Laboratory data

formula, source, unit cell
Ca2B4Rh5 (Fmmm), measured, "a = 5.46 Å, b = 9.73 Å, c = 11.22 Å, 13.5 Å³ per atom"
"SnS2 (P-3m1, CdI2 (brucite) type, one-layer hexagonal, 300 K)", measured, "a = 3.64 Å, c = 5.88 Å"
UTlF5 (P21/c), measured, 16.5 Å³ per atom
Ag2SO4 (Fddd), measured, "a = 5.8 Å, b = 10.22 Å, c = 12.67 Å, 13.4 Å³ per atom"
Rh0.657Pt0.343 (Fm-3m), measured, a = 3.85 Å
CaCuSi4O10 (P4/ncc), measured, "a = 7.31 Å, c = 15.17 Å, 12.7 Å³ per atom"
"LaAuGe (P63mc, film, 120 nm)", measured, "a = 4.46 Å, c = 8.15 Å"
"H9C6NO3 (Pna21, 203 K)", measured, "a = 20.88 Å, b = 3.93 Å, c = 8.61 Å, 9.3 Å³ per atom"
La4MnFe3O12 (Pnma), measured, b = 7.85 Å
"NiWO4 (P2/c, powder, monoclinic wolframite, 300 K)", measured, "a = 4.6 Å, b = 5.66 Å"
"NiH16C6S2N6 (P-1, 180 K)", measured, 9.6 Å³ per atom
"CsHoZnSe3 (Cmcm, 153 K)", measured, "a = 4.13 Å, b = 15.81 Å, c = 10.9 Å, 29.6 Å³ per atom"
"Mn3CoSi (P213, powder, 295 K)", measured, a = 6.24 Å
"Gd2Ni7 (R-3m, powder, rhombohedral 3R, Gd2Co7-type)", measured, "a = 4.96 Å, c = 36.36 Å"
"LiCoPO4 (Pnma, olivine, orthorhombic, Pnma setting)", measured, a = 10.2 Å
"C20H14N2 (P-1, 293 K)", measured, "a = 5.75 Å, b = 8.85 Å, c = 13.14 Å"
"TiGePt (F-43m, powder)", measured, a = 5.93 Å
"Ru2CrSn (Fm-3m, powder)", measured, a = 6.2 Å
"BiMn7O12 (Cm, powder, monoclinic quadruple perovskite, Im setting, 300 K)", measured, "a = 7.54 Å, c = 7.54 Å"
Ca4Bi2O (I4/mmm), measured, a = 4.72 Å
CBr4 (C2/c), measured, 31.9 Å³ per atom
YbNiO3 (P21/c), measured, 10.4 Å³ per atom
SrCuSi4O10 (P4/ncc), measured, "a = 7.37 Å, c = 15.59 Å, 13.2 Å³ per atom"
CaSi2 (I41/amd), measured, "a = 4.28 Å, c = 13.52 Å"